compound, source, magnetic order
"AlCuHo (P-62m, of the Ho moments, by magnetometry, at low temperature, for Ho)", experimental, ferromagnetic
"B4Rh4Sm (P42/nmc, by heat capacity and susceptibility, at low temperature)", experimental, antiferromagnetic
"Tb3Cu4Si4 (Immm, by neutron diffraction, on a powder)", experimental, antiferromagnetic
"Tb2CoGa8 (P4/mmm, of the Tb moments, down to 1.8 K, by magnetic susceptibility, on a single crystal, for Tb)", experimental, antiferromagnetic
"Li2FeSiO4 (Pnma, orthorhombic Pmnb polymorph)", experimental, antiferromagnetic
"CoIn8Y2 (P4/mmm, on a polycrystal)", experimental, none
"Ce2Ge5Ir3 (Ibam, down to 1.5 K, by magnetic susceptibility and heat capacity, on a polycrystal)", experimental, antiferromagnetic
"YbMnO3 (Pnma, of the Mn moments, in an E-type pattern, at low temperature, for Mn)", experimental, antiferromagnetic
"Ba3GdRu2O9 (P63/mmc, at 2 K, by magnetometry and heat capacity, on a polycrystal)", experimental, antiferromagnetic
"NiCl2 (R-3m, with ferromagnetic layers stacked antiferromagnetically, at low temperature)", experimental, antiferromagnetic
"NiSe2 (Pa-3, a Pauli paramagnet, down to 1.6 K, by NMR and magnetic susceptibility)", experimental, none
"Mn5O8 (C2/m, in an A-type pattern, at 9 K, by neutron diffraction, on a powder)", experimental, antiferromagnetic
"FeCo2Ge (Fm-3m, by SQUID magnetometry, on a polycrystalline film)", experimental, ferromagnetic
"VC8H8N4Cl2 (I4/mmm, powder, tetragonal layered square lattice)", experimental, antiferromagnetic
"NaCr(SiO3)2 (C2/c, at 1.5 K, by neutron diffraction, on a powder)", experimental, antiferromagnetic
"LaMnGe (P4/nmm, at 2 K, by neutron diffraction, on a powder)", experimental, antiferromagnetic
"YFe2Al10 (Cmcm, down to 50 mK, by specific heat, on a polycrystal)", experimental, none
"NdCoGe3 (I4mm, of the Nd moments, incommensurate, with k = (0.494, 0.0044, 0.385), at 1.8 K, by neutron diffraction, on a single crystal and a powder, for Nd)", experimental, antiferromagnetic
"Be13Ho (Fm-3c, helical, k = (0, 0, 1/3))", experimental, antiferromagnetic
"TbMn6Sn6 (P6/mmm, hexagonal layered kagome structure)", experimental, ferrimagnetic
"C2ErNi (Amm2, of the Er moments, by magnetic susceptibility, on a polycrystal, at low temperature, for Er)", experimental, antiferromagnetic
"CuWO4 (P-1, at low temperature)", experimental, antiferromagnetic
"CeRh3B2 (P6/mmm, hexagonal CeCo3B2-type)", experimental, ferromagnetic
"EuSe (Fm-3m, in a ↑↓↑↓ stacking of ferromagnetic (111) planes, at low temperature)", experimental, antiferromagnetic
"Cr0.6Mn0.6Fe0.6Co0.6Ni0.6O4 (Fd-3m, cubic spinel, 4 K)", experimental, ferrimagnetic
"MnS (Fm-3m, powder, rock salt, 20 K)", experimental, antiferromagnetic
"GdNi2B2C (I4/mmm, of the Gd moments, in a bunched, spiral-like pattern, by ¹⁵⁵Gd Mössbauer spectroscopy, at low temperature, for Gd)", experimental, antiferromagnetic
"NdPdBi (F-43m, down to 1.7 K, by magnetic susceptibility, on a polycrystal)", experimental, antiferromagnetic
"GdRuGe (Pnma, of the Gd moments, at 5 K, by magnetisation measurements, on an arc-melted sample, for Gd)", experimental, ferromagnetic
"Mn3IrGe (P213, by neutron diffraction, on a powder, with moments at nearly 120° to each other)", experimental, antiferromagnetic
"Tb3Cu4Ge4 (Immm, by neutron diffraction, on a powder)", experimental, antiferromagnetic
FeCo (Pm-3m), experimental, ferromagnetic